The bandgap is 3.25 eV in BaZnSnS4, against 1.9 eV in AgHgAsS3.